Reported measurements

## MnH6C4O5 (Pna21, 293 K)
Measured results
unit cell: a = 8.206 Å, b = 8.206 Å, c = 9.382 Å, 9.87 Å³ per atom

## Fe2H22S3O23 (P-1)
Measured results
unit cell: 9.23 Å³ per atom

## NdSi2Ni2 (I4/mmm)
Measured results
unit cell: a = 4.019 Å, c = 9.577 Å, 15.47 Å³ per atom

## Ta2Se8I (I422, 295 K)
Measured results
unit cell: a = 9.531 Å, c = 12.824 Å

## C10H8IN2O3 (P-1, 150 K)
Measured results
unit cell: 11.14 Å³ per atom

## Co3W3C (Fd-3m)
Measured results
unit cell: a = 11.112 Å

## AsS (P21/c, 296 K)
Measured results
unit cell: 24.90 Å³ per atom

## Cs2HgI4 (P21)
Measured results
unit cell: 50.80 Å³ per atom

## C12H6N2O2S (P21/c, 120 K)
Measured results
unit cell: 10.99 Å³ per atom

## CoRuFeGe (F-43m)
Measured results
unit cell: a = 5.87 Å

## Nd3TaO7 (Pnma)
Measured results
unit cell: a = 7.661 Å, b = 10.904 Å, c = 7.501 Å, 14.24 Å³ per atom

## Li3V2P3O12 (P21/c)
Measured results
unit cell: 11.12 Å³ per atom

## GdSnPd (Pnma)
Measured results
unit cell: a = 7.254 Å, b = 4.608 Å, c = 7.925 Å, 22.08 Å³ per atom

## MnP (Pnma, 298 K)
Measured results
unit cell: a = 5.251 Å, b = 3.167 Å, c = 5.91 Å

## Pb0.99Cr0.01Se (Fm-3m)
Measured results
unit cell: a = 6.112 Å

## AgBiTe2 (P-3m1, powder)
Measured results
unit cell: c = 20.75 Å

## CdAs2N12S18O6F12 (P-1)
Measured results
unit cell: 18.05 Å³ per atom

## YbZnCuP2 (P-3m1)
Measured results
unit cell: a = 3.946 Å, c = 6.462 Å

## ThTaN3 (Pm-3m)
Measured results
unit cell: a = 4.02 Å

## RbUF6 (C2/m, 100 K)
Measured results
unit cell: a = 11.797 Å

## Au0.975Ge0.025 (Fm-3m)
Measured results
unit cell: a = 4.081 Å

## C4H21NO6 (P21/m, 190 K)
Measured results
unit cell: a = 7.861 Å, b = 8.145 Å, c = 8.684 Å

## CsPr2CuS4 (Cmcm, 293 K)
Measured results
unit cell: c = 14.12 Å

## La2TeO2 (I4/mmm)
Measured results
unit cell: a = 4.123 Å, c = 13.096 Å, 22.26 Å³ per atom

## Cr2FeO4 (Fd-3m)
Measured results
unit cell: a = 8.377 Å, 10.50 Å³ per atom

## NaB2H14C3NO (P-1, 193 K)
Measured results
unit cell: 9.17 Å³ per atom

## Ca0.72Y0.28F2.28 (Fm-3m, 293 K)
Measured results
unit cell: a = 5.52 Å

## SnPSe3 (P21/c)
Measured results
unit cell: b = 7.671 Å

## Y2Si4N6C (P21/c, powder, monoclinic, pseudohexagonal cell, P21/c setting)
Measured results
unit cell: a = 5.929 Å, b = 9.896 Å, c = 11.88 Å

## CeNiC2 (Amm2, orthorhombic CeNiC2 type, 300 K)
Measured results
unit cell: a = 3.876 Å, b = 4.548 Å, c = 6.161 Å

## Ba3In2O6 (I4/mmm)
Measured results
unit cell: a = 4.192 Å, c = 21.689 Å, 17.33 Å³ per atom

## ErTeAs (Pnma, 153 K)
Measured results
unit cell: a = 7.448 Å, b = 4.008 Å, c = 9.755 Å, 24.27 Å³ per atom